What is the energy gap of KSbS2? It is 1.67 eV. K2Ti4O9 is a wide-gap material. Its energy gap is 3.54 eV. K2BaSnS4 is characterized by an energy gap of approximately 3.09 eV. For KFe2As2, the energy gap is zero. K2Cd3Te4's energy gap is 2.26 eV. The energy gap in KBiFe2O5 amounts to 1.6 eV. KBa2SnS4Cl possesses an energy gap of around 2.3 eV. K7NbAs4 is characterized by an energy gap of 1.8 eV. It takes 8.5 eV to lift an electron across the energy gap of KCl. Consider KAgCdS2, which has an energy gap of 1.92 eV.